ZnTm₂S₄
Gap: 3.6 eV

ZnGeGaN₃
Gap: 3.03 eV

Cu₂ZnSiS₄
Gap: 3.04 eV

Zn₂PN₃
Gap: 3.7 eV